CdP2 is a semiconductor whose bandgap is 2.02 eV. The bandgap is 8.3 eV in Ca2P2O7, against 3.6 eV in SrTi(PO4)2. ZnSnP14 is a semiconductor whose bandgap is 1.6 eV.